According to lab measurements, FeP (Pnma, for the 2p3/2 line, counted from the Fermi level, by x-ray photoemission, on a polycrystal, for Fe) has a core-level binding energy of 706.9 eV.

In the laboratory, Ni (Fm-3m, give or take 0.2, for the 2p3/2 line, counted from the Fermi level, for Ni) shows a core-level binding energy of 852.65 eV.

According to lab measurements, AlN (P63mc, for the 1s line, counted from the valence band's top, at room temperature, by x-ray photoemission, on a film, for N) has a core-level binding energy of 393.87 eV.

According to lab measurements, SnPt3 (Pm-3m, for the 4f7/2 line, counted from the Fermi level, by x-ray photoemission, on a single crystal, for Pt) has a core-level binding energy of 70.9 eV.